Going from LaZnAsO to KZn₂BO₃Cl₂, the band gap rises from 1.5 eV to 6.39 eV.

Sr2Ni0.4Zn0.6TeO6 has a band gap of approximately 3.86 eV.

The accepted value for the band gap of CsYbZnS₃ is approximately 2.61 eV.